Na₂CuSbS₃ possesses a band gap of around 1.8 eV. How wide is the band gap in Y0.667Cu3Ti4O12? It's 1.8 eV.